Q: What unit cell has been measured for RbSn3As3 (Pnma)?
A: a = 10.321 Å, b = 4.092 Å, c = 19.57 Å.